## YbI3 (R-3, powder)
Measured results
unit cell: a = 7.434 Å

## HgWO4 (C2/c, 295 K)
Measured results
unit cell: 13.47 Å³ per atom

## Mn2Hg5 (P4/mbm)
Measured results
unit cell: a = 9.758 Å, c = 2.998 Å, 20.39 Å³ per atom

## Ag3PS4 (Pmn21, 296 K)
Measured results
unit cell: a = 7.638 Å, b = 6.853 Å, c = 6.498 Å

## TaNbVTiAl0.8 (Im-3m, BCC solid solution)
Measured results
unit cell: a = 3.213 Å

## GaP2O9 (P63)
Measured results
unit cell: a = 9.048 Å, c = 16.718 Å, 16.46 Å³ per atom

## V2Ni2O7 (P21/c)
Measured results
unit cell: 11.33 Å³ per atom

## ZrInCu2 (Fm-3m)
Measured results
unit cell: a = 6.338 Å

## KPH2O4 (I-42d)
Measured results
unit cell: a = 7.43 Å, c = 6.97 Å, 12.02 Å³ per atom

## ZnTeH4N2 (P21, 293 K)
Measured results
unit cell: 13.15 Å³ per atom

## Zn4B6O13 (I-43m, 240 K)
Measured results
unit cell: a = 7.474 Å, 9.08 Å³ per atom

## Ni0.75Mn0.25 (Fm-3m)
Measured results
unit cell: a = 3.595 Å

## YbI2 (P-3m1, powder)
Measured results
unit cell: a = 4.504 Å, c = 6.97 Å

## AmBr3 (Cmcm, powder)
Measured results
unit cell: a = 4.064 Å, b = 12.661 Å, c = 9.144 Å

## Na2Si2O5 (P21/c)
Measured results
unit cell: 13.64 Å³ per atom

## SrAlSi (P6/mmm, hexagonal C32 (AlB2 type), Al/Si disordered)
Measured results
unit cell: a = 4.22 Å, c = 4.754 Å

## Zn0.5Fe0.5Cu2GeSe4 (I-42m)
Measured results
unit cell: a = 5.588 Å, c = 11.102 Å

## AgCl (Fm-3m)
Measured results
unit cell: a = 5.546 Å, 21.33 Å³ per atom

## Nb(SeBr)2 (P-1)
Measured results
unit cell: a = 6.66 Å, b = 6.72 Å

## Sr5As3ClO12 (P63/m, 298 K)
Measured results
unit cell: a = 10.197 Å, c = 7.281 Å, 15.61 Å³ per atom

## Ba5Nb4O15 (P-3m1, powder, 293 K)
Measured results
unit cell: a = 5.795 Å, c = 11.788 Å

## Ca2CoWO6 (P21/c, powder)
Measured results
unit cell: b = 5.58 Å

## NbC (Fm-3m)
Measured results
unit cell: a = 4.469 Å

## CuGa0.35In0.65Te2 (I-42d)
Measured results
unit cell: c = 12.214 Å